CeCoSi has a band gap of 0 eV. It is a metal. TbCo9Si4 is metallic, so its band gap is 0 eV. The accepted value for the band gap of Ca0.999Eu0.001MgSi2O6 is around 7.9 eV. K2EuSiSe5 is known to have a band gap of about 2.0 eV. Ni2Si has a band gap of 0 eV. It is a metal. What is the band gap of Fe2SiSe4? It is approximately 0.66 eV.